Some typical values of the band gap are 1.7 eV for Cu2PbO2, 3.74 eV for Cs5Cu3Cl6I2, 1.3 eV for CuNbN2, 2.3 eV for Cu0.68Ga0.64Ge0.35S2, 1.3 eV for CuIn5S8, 2.35 eV for copper tantalum selenide, 0 eV for CuPd, 1.53 eV for copper indium disulfide, 0.22 eV for Hf3Co(CuS4)2 and 1.5 eV for CaCuO2.